Band gap
- Pb5S2I6: 1.8 eV
- caesium triiodide (CsI3): 1.79 eV